Cu2HgGeS4
Bandgap: 1.6 eV

RbHg
Bandgap: 0 eV

HoB12
Bandgap: 0 eV

Ho2Al3Si2
Bandgap: 0 eV

Ho(FeGe)2
Bandgap: 0 eV

Ho2S3
Bandgap: 2.58 eV